CsHf0.5W1.5O6 has a wider gap (3.5 eV) than Bi₂W₂O₉ (3.0 eV).

WB₂ has a gap of 0 eV. It is a metal.

Another example is Cu₂WO₄, with a gap of approximately 1.97 eV.